{"formula": "Al (Fm-3m, 298.15 K)", "source": "lab-measured", "heat capacity [J/(mol K)]": 24.4}
{"formula": "LaP (Fm-3m, 300 K)", "source": "lab-measured", "heat capacity [J/(mol K)]": 44.36}
{"formula": "SrCu2As2 (I4/mmm, ThCr2Si2-type tetragonal, 300 K)", "source": "lab-measured", "heat capacity [J/(mol K)]": 124}
{"formula": "NbI2O (C2, 293 K)", "source": "lab-measured", "heat capacity [J/(mol K)]": 97.92}
{"formula": "LaIrSi3 (I4mm, ceramic, BaNiSn3-type tetragonal, 300 K)", "source": "lab-measured", "heat capacity [J/(mol K)]": 106}
{"formula": "CoS0.89 (Fm-3m, 298.15 K)", "source": "lab-measured", "heat capacity [J/(mol K)]": 43.36}
{"formula": "CrSb2 (Pnnm, 298.15 K)", "source": "lab-measured", "heat capacity [J/(mol K)]": 82.26}
{"formula": "HgTe (F-43m, 300 K)", "source": "lab-measured", "heat capacity [J/(mol K)]": 53.16}
{"formula": "NdPO4 (P21/c, 298 K)", "source": "lab-measured", "heat capacity [J/(mol K)]": 104.8}
{"formula": "Ga2S3 (Cc, powder, monoclinic ordered metal-deficient zinc blende, 298 K)", "source": "lab-measured", "heat capacity [J/(mol K)]": 112.6}
{"formula": "Al2SiO5 (P-1, 298.15 K)", "source": "lab-measured", "heat capacity [J/(mol K)]": 122}
{"formula": "Na2CrO4 (Cmcm, powder, 298.15 K)", "source": "lab-measured", "heat capacity [J/(mol K)]": 142}
{"formula": "LiAsF6 (R-3, 298.15 K)", "source": "lab-measured", "heat capacity [J/(mol K)]": 162.5}
{"formula": "FeMoO4 (C2/m, 298.15 K)", "source": "lab-measured", "heat capacity [J/(mol K)]": 118.5}
{"formula": "K2SO4 (Pnma, 298.15 K)", "source": "lab-measured", "heat capacity [J/(mol K)]": 131.5}
{"formula": "BeAl2O4 (Pnma, chrysoberyl, 298.15 K)", "source": "lab-measured", "heat capacity [J/(mol K)]": 105.4}
{"formula": "Ag2CO3 (P21/m, 298.15 K)", "source": "lab-measured", "heat capacity [J/(mol K)]": 112.3}
{"formula": "NH4Al(SO4)2 (P321, 298.15 K)", "source": "lab-measured", "heat capacity [J/(mol K)]": 226.4}
{"formula": "FeCO3 (R-3c, 298.15 K)", "source": "lab-measured", "heat capacity [J/(mol K)]": 82.1}
{"formula": "Ni3Sn4 (C2/m, polycrystal, 295 K)", "source": "lab-measured", "heat capacity [J/(mol K)]": 177}
{"formula": "MnCO3 (R-3c, 298.15 K)", "source": "lab-measured", "heat capacity [J/(mol K)]": 81.5}
{"formula": "ZnO (P63mc, 298.15 K)", "source": "lab-measured", "heat capacity [J/(mol K)]": 40.3}
{"formula": "WO3 (P21/c, 298.15 K)", "source": "lab-measured", "heat capacity [J/(mol K)]": 73.8}
{"formula": "FeBr2 (P-3m1, 298.15 K)", "source": "lab-measured", "heat capacity [J/(mol K)]": 79.74}